Table 5. Band gap of some solids
Material	$E_g$ (eV)
Cd2P3I	1.74
cadmium(II) iodide	3.5
cadmium monoxide	0.84
cadmium(II) telluride (CdTe)	1.48
CdDy2S4	2.5
cadmium tin diphosphide (CdSnP2)	1.17